Table 7. Band gap of some solids
Material	Eg (eV)
BiO2	2.0
Zn4B6O13	5.8
Ca3GeO	0.8
ThO2	5.75